{"formula": "YVO4 (I41/amd, zircon, 300 K)", "source": "measured", "elastic constant C44 [GPa]": 48.2}
{"formula": "FeCO3 (R-3c, by Brillouin spectroscopy)", "source": "measured", "elastic constant C44 [GPa]": 41}
{"formula": "SrTiO3 (Pm-3m, 300 K)", "source": "measured", "elastic constant C44 [GPa]": 121.5}
{"formula": "Mg0.76Fe0.24O (Fm-3m)", "source": "measured", "elastic constant C44 [GPa]": 123.3}
{"formula": "RbCdF3 (Pm-3m)", "source": "measured", "elastic constant C44 [GPa]": 20.4}
{"formula": "Ca(HO)2 (P-3m1)", "source": "measured", "elastic constant C44 [GPa]": 11.4}
{"formula": "Fe0.65Ni0.35 (Fm-3m, 4 K)", "source": "measured", "elastic constant C44 [GPa]": 100.6}
{"formula": "RbBr (Fm-3m, 300 K)", "source": "measured", "elastic constant C44 [GPa]": 3.76}
{"formula": "Ag (Fm-3m)", "source": "measured", "elastic constant C44 [GPa]": 46.1}
{"formula": "Mn2SiO4 (Pnma, 295 K)", "source": "measured", "elastic constant C44 [GPa]": 53.6}
{"formula": "GaN (P63mc, wurtzite, 0 K)", "source": "measured", "elastic constant C44 [GPa]": 100.1}
{"formula": "GeO2 (P3121)", "source": "measured", "elastic constant C44 [GPa]": 37}
{"formula": "Sc (P63/mmc, 295 K)", "source": "measured", "elastic constant C44 [GPa]": 27.7}
{"formula": "HgSe (F-43m, 300 K)", "source": "measured", "elastic constant C44 [GPa]": 22.01}
{"formula": "CH4N2S (Pnma, 293 K)", "source": "measured", "elastic constant C44 [GPa]": 2}
{"formula": "CdSe (P63mc, 300 K)", "source": "measured", "elastic constant C44 [GPa]": 13.15}